Measured properties

Cs6Ni5F6 (Cmce) | experimental | unit cell a = 6.18 Å, b = 14.55 Å, c = 21.45 Å, 28.4 Å³ per atom
VOCl (Pmmn, powder, orthorhombic Pmmn, paramagnetic, 150 K) | experimental | unit cell a = 3.77 Å, b = 3.3 Å, c = 7.91 Å
La0.75Y0.25S (Fm-3m, rock salt (NaCl type), 300 K) | experimental | unit cell a = 5.77 Å
LiCaBi (Pnma) | experimental | unit cell a = 7.73 Å, b = 4.71 Å, c = 8.42 Å
LaPd3 (Pm-3m) | experimental | unit cell a = 4.23 Å, 18.9 Å³ per atom
CrCoNi (Fm-3m, face-centered cubic solid solution, 293 K) | experimental | unit cell a = 3.56 Å
C36H22Br3N10 (P-1, 293 K) | experimental | unit cell b = 7.75 Å
Co3Sn1.8In0.2S2 (R-3m) | experimental | unit cell a = 5.36 Å, c = 13.22 Å
ICl (P21/c) | experimental | unit cell 35.7 Å³ per atom
KCoP3O9 (P-6c2, 298 K) | experimental | unit cell a = 6.62 Å, c = 9.79 Å, 13.3 Å³ per atom
MnAl2Fe (Pm-3m) | experimental | unit cell a = 2.95 Å
CaCO3 (R-3c) | experimental | unit cell a = 4.99 Å, c = 17.07 Å, 12.3 Å³ per atom
FeRh (Pm-3m) | experimental | unit cell a = 2.99 Å, 13.4 Å³ per atom
RbInTe3O8 (P-1, 298 K) | experimental | unit cell 17.3 Å³ per atom
Mn2HgC10O10 (P-1) | experimental | unit cell 16.2 Å³ per atom
EuPd3S4 (Pm-3n, powder) | experimental | unit cell a = 6.68 Å